Experimental results

compound, source, longitudinal speed of sound [km/s]
"CdSe (P63mc, polycrystal, 295 K)", lab-measured, 3.7
"NaCdSb (Pnma, at room temperature, by ultrasonic echoes)", lab-measured, 2.8
"Cr (Im-3m, polycrystal, 293 K)", lab-measured, 6.6
"ZrCoSb (F-43m, give or take 0.39, at room temperature, by ultrasonic pulse-echo, on a polycrystal)", lab-measured, 5.5
"Ti2AlN (P63/mmc, polycrystal)", lab-measured, 8.7
"SrY2O4 (Pnma, polycrystal, 99% dense)", lab-measured, 6.2
"CaZn2Sb2 (P-3m1, polycrystal)", lab-measured, 3.9
"PbGa6Te10 (P3221, ceramic, 95% dense, filled beta-Mn type, SnAl6Te10 type, 298 K)", lab-measured, 2.6
Cu2Ga0.01Ge0.99Se3 (Imm2), lab-measured, 3.6
"VPd3 (I4/mmm, polycrystal)", lab-measured, 5.1
"Fe (Im-3m, polycrystal)", lab-measured, 5.9
Ho (P63/mmc), lab-measured, 3.2
ZnFe2O4 (Fd-3m), lab-measured, 7.3
"Mn2GeO4 (Pnma, polycrystal, 98.5% dense)", lab-measured, 6.1
"Ni4Sb8.2Sn3.8 (Im-3, 99% dense, 295 K)", lab-measured, 4.1
"Ti3SiC2 (P63/mmc, polycrystal)", lab-measured, 9.1